Pr2O3 exhibits a band gap of 3.8 eV.

ZnMn2O4 exhibits a band gap of 1.7 eV.

MoH2Te2O8 exhibits a band gap of about 3.39 eV.

The valence and conduction bands of Ag2SO3 are separated by around 3.31 eV.

Ca2InSbO6 is a wide-gap material whose band gap is 4.5 eV.

It takes about 3.6 eV to lift an electron across the band gap of Na2Nb4O11.

C22H22N2O2S2 is a semiconductor whose band gap is 2.73 eV.

Y3Al5O12 is characterized by a band gap of about 6.5 eV.

Another example is AgIn0.95Sn0.05O2, with a band gap of 2.05 eV.

For BeAl2O4, the band gap is approximately 9.0 eV.